Rhenium disilicide (ReSi2) possesses a bandgap of approximately 0.13 eV.

Rubidium bromide (RbBr) exhibits a bandgap of 7.4 eV.

Rubidium antimonide possesses a bandgap of approximately 1.0 eV.

For RbPAuSe3, the bandgap is around 1.95 eV.